$E_g$(Cs3Sb1.7Bi0.3Cl9) = 2.85 eV. The forbidden gap of Sb₂PbO₆ is around 3.54 eV. What is the forbidden gap of Cd(SbO₃)₂? It is approximately 3.48 eV. The forbidden gap of USb is 0 eV, as it is metallic.